In2Au
Forbidden gap: 0 eV

Rb3AuP2Se8
Forbidden gap: 2.22 eV